What is the bandgap of LuGa3? It has none, as it is a metal. The bandgap in Ca5Ga2Sb6 amounts to approximately 0.43 eV. PbGa2GeS6 has a 2.37 eV bandgap. For CuGaS2, the bandgap is 2.43 eV. The conduction band of Zn0.9Mn0.1Ga2Se4 lies 2.34 eV above its valence band. For LuGa5Co, the bandgap is zero. Consider LiGaO2, which has a bandgap of about 5.6 eV. GaInO3 is known to have a bandgap of around 3.3 eV. ZrNi2Ga has a bandgap of 0 eV. It is a metal. The valence and conduction bands of Al0.2Ga1.8O3 are separated by about 4.79 eV.